Laboratory data

V2NiH12C4N8O8 (R-3, 296 K) | measured | unit cell a = 15.96 Å, c = 14.49 Å, 10.1 Å³ per atom
BiC2N10H3 (P21/c, 173 K) | measured | unit cell 13.3 Å³ per atom